Some typical values of the bandgap are 3.17 eV for Cs₂UCl₆, 7.0 eV for LaCl₃, 4.9 eV for Cs₂NaInCl₆ and 2.54 eV for Bi₁₂O₁₅Cl₆.